Sr₂MnGe₂OS₆ ($E_g$ = 3.2 eV) is a wide-gap material. It takes 2.0 eV to lift an electron across the band gap of Sr₂Cu(ClO)₂.